composition	value (measured) [1e-3 1/GPa]
Ba(FeAs)2 (I4/mmm, powder, 150 K): Compressibility of the Ba-As bond in tetragonal BaFe2As2, -(1/d)(dd/dP), up to 6 GPa at 150 K; positive means that the bond shortens under pressure	6.9
Bi2O3 (P21/c, powder): Linear compressibility of the b axis (8.164 Å, P21/c) at zero pressure, -(1/b) db/dP, positive for shrinking, from a Murnaghan fit up to 20 GPa in argon	6.64
CaMg(CO3)2 (R-3, powder, along c, 873 K): Mean linear compressibility of the hexagonal c axis at 873 K, -(1/c0) dc/dP, from a linear fit up to about 7 GPa. Positive means that c shrinks under pressure	6.2
Mg2SiO4 (Pnma): Linear compressibility of forsterite along its shortest axis (4.76 A; a in Pbnm, c in Pnma): fractional shortening per GPa of hydrostatic pressure, linear fit over 0-17.2 GPa at room temperature; positive means the axis shrinks	1.354